Some typical values of the band-gap energy are 9.4 eV for lithium chloride, 3.28 eV for cesium nonachlorodibismuthate, 3.5 eV for hafnium nitride chloride (HfNCl) and 2.5 eV for Pb4SCl6.